The valence and conduction bands of Bi4O5I2 are separated by 2.18 eV.

Cs3Sb2I9's gap is 2.04 eV.

Ba0.999Eu0.001ClI ($E_g$ = 6.26 eV) is an insulator.

Tl6SI4's gap is 2.04 eV.

NbI5 is a semiconductor. Its gap is about 1.0 eV.

Cs2TeI6 is a semiconductor. Its gap is 1.5 eV.

With a gap of 1.3 eV, Cs2PtI6 is a semiconductor.

LuI3 ($E_g$ = 4.2 eV) is a wide-gap material.

What is the gap of Cs2SnI0.43Cl5.57? It is around 3.32 eV.

BiOBr0.125I0.875 exhibits a gap of 1.75 eV.